The bandgap of Ti3Sb is 0 eV, as it is metallic. Cs4MnSb2Cl12 (Eg = 2.98 eV) is a semiconductor. Cs3Sb0.96Bi1.04Cl9 has a wider bandgap (2.83 eV) than ScPdSb (0.23 eV). The accepted value for the bandgap of HoNi0.92Sb is 0.15 eV. The accepted value for the bandgap of Sr2GaSbO6 is 3.83 eV.